Measured properties

DyMg2Cu9 (P63/mmc, a mean over directions, from the magnetic susceptibility, on a single crystal) was studied experimentally, and its effective paramagnetic moment equals 10.9 μB. As measured, PrRh3B (Pm-3m, from a Curie–Weiss fit, on a polycrystal) is found to have an effective paramagnetic moment of 3.58 μB.